According to lab measurements, CaMg2 (P63/mmc) has a Poisson's ratio of 0.22.

In the laboratory, Ti0.456Mo0.536C0.008 (Im-3m, 295 K) shows a Poisson's ratio of 0.345.

In the laboratory, Lu (P63/mmc, polycrystal, 295 K) shows a Poisson's ratio of 0.261.

In the laboratory, Zn (P63/mmc, 295 K) shows a Poisson's ratio of 0.257.

In the laboratory, Cu2CoSnS4 (I-42m, ceramic, stannite, 300 K) shows a Poisson's ratio of 0.31.

According to lab measurements, Pd (Fm-3m) has a Poisson's ratio of 0.374.

According to lab measurements, Zn (P63/mmc, polycrystal, 295 K) has a Poisson's ratio of 0.25.

In the laboratory, AlRu (Pm-3m, polycrystal) shows a Poisson's ratio of 0.28.

In the laboratory, RbI (Fm-3m) shows a Poisson's ratio of 0.303.

In the laboratory, CsI (Pm-3m) shows a Poisson's ratio of 0.265.

According to lab measurements, Ti3Al1.1C1.8 (P63/mmc, 295 K) has a Poisson's ratio of 0.2.

In the laboratory, ZrN (Fm-3m) shows a Poisson's ratio of 0.22.